composition & method & Vickers hardness [GPa] \\
\hline
CeB6 (Pm-3m, load 0.29 N) & experiment & 30.8 \\
Hf2Ge (I4/mcm, polycrystal) & experiment & 9 \\
Ir0.76W0.24 (P63/mmc) & experiment & 13.2 \\
Cu6Sn5 (C2/c, polycrystal) & experiment & 3.71 \\
ZrB2 (P6/mmm) & experiment & 17.5 \\
Mn7SiO12 (I41/acd, load 0.98 N) & experiment & 9.02 \\
ZrC (Fm-3m) & experiment & 25.8 \\
Ni3Si (Pm-3m) & experiment & 4 \\
Ti0.96Sc1.04Al6 (Pm-3m, load 1.96 N) & experiment & 1.54 \\
Ag7PS6 (P213) & experiment & 0.9031 \\
UO2 (Fm-3m, polycrystal, 96.5% dense, load 9.807 N, 295 K) & experiment & 7.82 \\
TeO2 (P43212, load 0.049 N) & experiment & 3.96 \\
W0.034Mo0.966 (Im-3m, load 9.81 N, 300 K) & experiment & 1.74 \\
Nb3B2 (P4/mbm, load 0.49 N) & experiment & 22.5 \\
Y3Al5O12 (Ia-3d) & experiment & 16.7 \\
Pd0.99Cu0.02Se1.99 (C2/c, load 0.049 N) & experiment & 5.39 \\
Re (P63/mmc) & experiment & 2.4 \\
NaAlB14 (Imma) & experiment & 25.5 \\
Bi0.3Sb1.7Te3 (R-3m, 99.75% dense, load 49.03 N) & experiment & 0.82 \\
Co0.96Fe0.015Ni0.029SbS0.996 (Pbca, load 0.147 N) & experiment & 9.89 \\
YH1.88 (Fm-3m) & experiment & 2.39 \\
Fe3Ge (P63/mmc, polycrystal, load 1.96 N) & experiment & 3.99 \\
NaSbO3 (R-3, load 0.147 N) & experiment & 0.559 \\
Pt0.949Nb0.051 (Fm-3m, load 9.81 N) & experiment & 1.33 \\